Sr0.95Ti0.95Cu0.05O3 (Eg = 3.27 eV) is a wide-gap material. CsLi0.2W1.8O6 (Eg = 3.5 eV) is a wide-gap material. Bismuth titanate (Bi₄Ti₃O₁₂) is characterized by a forbidden gap of 3.1 eV. Ba₂SrSc₂Cu₂S₂O₅ has a forbidden gap of 3.12 eV. With a forbidden gap of 2.8 eV, silver niobate is a semiconductor. Ba₂GdSbO₆ has a wider forbidden gap (4.46 eV) than LaOBiS₂ (1.0 eV). Ba1.9Eu0.1MgSi2O7's forbidden gap is 6.89 eV. The forbidden gap is 2.4 eV in BiZn₂VO₆, against 1.0 eV in MgCu₂O₃.